Some typical values of the energy gap are 0 eV for GdMo6Se8, 2.5 eV for Cu2OSeO3, 3.6 eV for LiAlSe2, 1.02 eV for HfSe3, 2.01 eV for K2HgSnSe4 and 4.88 eV for KH3(SeO3)2.